The gap of Ti0.99Cu0.01O2 is around 3.08 eV.

It takes 2.2 eV to lift an electron across the gap of Cu2ZnSiSe4.

U3Cu3Sn4 is a metal, with no gap.

CuAl has a gap of 0 eV. It is a metal.

Ba3Sc2Cu2Se2O5's gap is 3.09 eV.

How wide is the gap in CuFeS2? It's approximately 0.53 eV.

The valence and conduction bands of Cu2BaSiSe4 are separated by 2.62 eV.

The gap of CuNbO3 (monoclinic) is 2.0 eV.

Cu0.68Ag0.3InTe2 is a semiconductor. Its gap is about 0.9 eV.

BaCu3InS4 is characterized by a gap of 2.02 eV.